Some typical values of the bandgap are 0.24 eV for Mg3Sb1.1Bi0.9 and 3.7 eV for MgTiO3.